The band-gap energy is 0.38 eV for ScNiSb, 0 eV for Bi₃Ni, 2.6 eV for Ni₃TeO₆ and 0.16 eV for FeNiSb₆.